Another example is trizinc diarsenide (Zn₃As₂), with a bandgap of approximately 0.93 eV. KTiAsO₅ is characterized by a bandgap of approximately 3.29 eV. Another example is AsP, with a bandgap of about 0.23 eV. How wide is the bandgap in zinc silicon diarsenide? It's about 1.7 eV. $E_g$(In3As1.989P1.011) = 0.7 eV. $E_g$(iron diarsenide) = 0.2 eV.